Laboratory data

When GdH8C6SNO9 (P-1, 293 K) is measured, the unit cell is 11.00 Å³ per atom.
Researchers measured Si (Cmcm, 100 K) and found that its unit cell is a = 3.815 Å, b = 10.684 Å, c = 12.628 Å.
Researchers measured EuZn5 (P6/mmm) and found that its unit cell is a = 5.437 Å, c = 4.316 Å, 18.42 Å³ per atom.
When Na2Mn2Si2O7 (P21/c) is measured, the unit cell is 12.86 Å³ per atom.
Researchers measured H7C6ClO3 (P212121, 200 K) and found that its unit cell is a = 6.278 Å, b = 8.408 Å, c = 12.603 Å, 9.78 Å³ per atom.
When BaV2Co2O8 (I41/acd) is measured, the unit cell is a = 12.444 Å, c = 8.415 Å, 12.53 Å³ per atom.
Researchers measured Bi6Te2O15 (Pnma, powder, orthorhombic pingguite, Pnma setting, 300 K) and found that its unit cell is a = 10.611 Å, b = 22.745 Å, c = 5.399 Å.
Researchers measured Sm1.93Bi0.07Ir2O7 (Fd-3m) and found that its unit cell is a = 10.313 Å.
When CdS (P63mc, film) is measured, the unit cell is a = 4.157 Å, c = 6.738 Å.
Researchers measured NdNi4B (P6/mmm) and found that its unit cell is a = 5.043 Å, c = 6.941 Å, 12.74 Å³ per atom.
When La2Au5F21 (P41212) is measured, the unit cell is a = 8.368 Å, c = 26.022 Å, 16.27 Å³ per atom.
Researchers measured Bi1.6Sb0.4Te3 (R-3m) and found that its unit cell is a = 4.359 Å, c = 30.506 Å.
When Cu3PdPt (Fm-3m, 295 K) is measured, the unit cell is a = 3.736 Å.
When BaBi3 (P4/mmm, powder, tetragonal distorted AuCu3 type, 300 K) is measured, the unit cell is a = 5.06 Å, c = 5.13 Å.
When RbVOF3 (Pbam, 93 K) is measured, the unit cell is a = 8.559 Å, b = 11.526 Å, c = 3.859 Å, 15.86 Å³ per atom.
When Na2SrV2CoO8 (P21/c, 293 K) is measured, the unit cell is 12.87 Å³ per atom.
Researchers measured Ag5C6O11N3H8S2 (C2/m, 295 K) and found that its unit cell is 11.37 Å³ per atom.
When CaO (Fm-3m, powder) is measured, the unit cell is a = 4.817 Å.
Researchers measured Cs2MnF6 (Fm-3m, powder) and found that its unit cell is a = 8.92 Å.
When BC18Cl10F5 (P-1, 150 K) is measured, the unit cell is 16.96 Å³ per atom.
Researchers measured Na0.5Bi0.5Mo0.5W0.5O4 (I41/a, ceramic, tetragonal scheelite) and found that its unit cell is a = 5.281 Å, c = 11.55 Å.
When AgAlSe2 (I-42d, powder) is measured, the unit cell is a = 5.974 Å.
When LiY3Si2O8F2 (C2/c, 293 K) is measured, the unit cell is 11.80 Å³ per atom.
When ZrI2 (P21/m) is measured, the unit cell is 31.61 Å³ per atom.
When Tb3GaFeS7 (P63, 173 K) is measured, the unit cell is a = 9.641 Å, c = 6.102 Å, 20.47 Å³ per atom.
Researchers measured Fe2Mo3O8 (P63mc, powder, hexagonal polar, 275 K) and found that its unit cell is a = 5.78 Å, c = 10.061 Å.
When Rb2TiI6O18 (R-3, 296 K) is measured, the unit cell is a = 11.376 Å, c = 11.426 Å, 15.81 Å³ per atom.
When PrB4 (P4/mbm) is measured, the unit cell is a = 7.235 Å, c = 4.116 Å.
When NbBiO4 (P-1) is measured, the unit cell is a = 5.538 Å, b = 7.618 Å, c = 7.932 Å.
Researchers measured Ta5Si3 (P63/mcm) and found that its unit cell is a = 7.474 Å.
When N2H12CuC5O4 (P-1, 123 K) is measured, the unit cell is 8.57 Å³ per atom.
Researchers measured YSF (P63/mmc) and found that its unit cell is a = 4.062 Å, c = 16.693 Å, 19.88 Å³ per atom.